Y2Ir2O7 is characterized by a forbidden gap of 0.4 eV. What is the forbidden gap of Ca0.999Eu0.001MgSi2O6? It is 7.9 eV. Take the forbidden gap of LaScO3 to be 6.0 eV. What is the forbidden gap of SmFeO3? It is approximately 2.06 eV. BaBiClO2 has a wider forbidden gap (3.71 eV) than AgCrO2 (1.68 eV). What is the forbidden gap of Pr2Ru2O7? It is 0.25 eV. AgBiO3 has a forbidden gap of about 0.87 eV. Mn4Ta2O9 is a wide-gap material whose forbidden gap is 3.5 eV. YVSe2O8 is a semiconductor whose forbidden gap is 2.7 eV.